With a band gap of about 0.95 eV, PtS2 is a semiconductor. The band gap of Pt3In2 is 0 eV, as it is metallic.